Some typical values of the gap are 4.93 eV for holmium orthoniobate (HoNbO4) and 0 eV for niobium disilicide (NbSi2).